Values from experiment

CaH4SO6 (C2/c, from the elastic moduli and density) by measurement -> longitudinal speed of sound 5.2 km/s
Fe2SiO4 (Pnma, 295 K) by measurement -> longitudinal speed of sound 6.784 km/s
Ce (Fm-3m, polycrystal) by measurement -> longitudinal speed of sound 2.3 km/s
GdScO3 (Pnma) by measurement -> longitudinal speed of sound 6.567 km/s